| Material | $E_g$ (eV) |
|---|---|
| LuMnO3 | 1.1 |
| Bi2Zr2O7 | 2.27 |
| KTaO3 (perovskite) | 3.57 |
| SrTiO3 | 3.2 |